{"formula": "C16H24Cl4CuN2 (C2, ligand-to-metal charge-transfer edge (Cu d-d bands lie lower))", "source": "experimental", "optical gap [eV]": 2.5}